How wide is the bandgap in KPAuSe3? It's 1.93 eV. Au2Al is a metal, with no bandgap. What is the bandgap of EuAu5? It has none, as it is a metal. Ag3AuTe2 is a semiconductor whose bandgap is approximately 0.58 eV. AgTe4Au is a metallic conductor, and has no bandgap. Consider Cs3AuP2Se8, which has a bandgap of about 2.24 eV.